Sr0.95La0.05TiO3 possesses a bandgap of about 3.02 eV. LaRu₄As₁₂ is a metal ($E_g$ = 0 eV). Consider La₂NiO₄, which has a bandgap of around 4.0 eV. La₅Ti₂CuS₅O₇ has a 1.9 eV bandgap.